Measured properties

InN (P63mc, film): Upper limit on the migration barrier of the isolated In vacancy in InN, estimated from the vacancies being seen to anneal out at or below 475 °C | measured | value 1.9 eV
C (Fd-3m): Thermal (adiabatic) ionisation energy of the dilute single substitutional nitrogen donor in diamond: depth of the (+/0) level below the conduction band minimum (positive means below the band edge) | measured | value 1.7 eV
TiO (C2/m, polycrystal, 295 K): Threshold energy to knock a Ti atom off its site, leaving a Ti vacancy, in ordered monoclinic TiO (Ti5O5) under electron irradiation at room temperature: upper end of the measured 6.0-7.5 eV bracket (a kinetic displacement threshold, not a vacancy formation energy) | measured | value 7.5 eV
SrO (Fm-3m, film, 295 K): Exchange splitting of the N 1s core level (singlet minus triplet binding energy), caused by a local spin-1/2 moment on N, in SrO with 25% of the O replaced by N | measured | value 1.6 eV
BaTiO3 (P63/mmc, 6-layer polytype, powder, 300 K): Activation energy of electrical conduction near 300 K in oxygen-deficient hexagonal BaTiO2.85, which is semiconducting (5% of the oxygen removed, vacancies on the face-sharing O(1) sites); a transport activation energy, not an optical gap | measured | value 0.16 eV
In (I4/mmm): Formation enthalpy of a vacancy in indium metal (energy cost to create one vacancy, positive; uncertainty 0.03 eV) | measured | value 0.48 eV
LiTaO3 (R3c): Activation energy of Li-ion conductivity in congruent (Li-deficient) LiTaO3, 400-600 °C, identified with the migration barrier of a Li vacancy (not its formation energy); the same approximate value is given for LiNbO3 | measured | value 1.34 eV
CdTe (F-43m): Photon energy of the absorption band assigned to photoionisation of the neutral Ge donor on the Cd site in CdTe (electron lifted from the Ge 0/+ level to the conduction band); an optical band position, not a thermal level; dilute doping | measured | value 1.36 eV
CdSe (P63mc, film): Type II conduction band offset in strained wurtzite (0001) CdS/CdSe superlattices, positive for the CdS conduction band lying below that of CdSe (±0.10 eV), fitted to the measured emission energies of a series of layer thicknesses | measured | value 0.23 eV
SiC (P63mc, 4-layer polytype): Height above the valence band maximum of the hole trap Ci6, which appears in p-type 4H-SiC after Cl implantation (700 keV, 5e9 cm-2) and annealing at 1700-1800 degC. The authors find Cl involvement plausible but unproven, possibly as interstitial Cl | measured | value 0.97 eV
Si (Fd-3m): Thermal ionisation energy of the neutral Te donor in silicon: depth of the (0/+) level below the conduction-band minimum, at up to 7e16 Te per cm3 (positive = below the band edge) | measured | value 0.2 eV
In0.08Al0.02Ga0.90N (P63mc, wurtzite, 300 K): In-related band gap bowing b_In in quaternary InAlGaN, strain-corrected, with b_Al = 0.7 eV assumed | measured | value 1.6 eV